formula	value (measured) [% of Cu sites (1 muB each)]
Sr2CuO3 (Immm): Concentration of free paramagnetic moments (taken as 1 muB each, from the Curie term of the susceptibility) in Sr2CuO3 with 1.0% of Cu replaced by nonmagnetic Pd, up from 0.04% in the undoped crystal; attributed to the cut Cu chain fragments, not to Pd itself	0.37